Table 3. Band gap of some solids
Material	$E_g$ (eV)
As₂O₃	4.0
Rb1.54Cu0.77Ti7.23O16	2.35
LaAlO₃	5.6
In₂O₃(ZnO)₃	2.6
BiFeWO₆	2.35
V₃O₅	0.62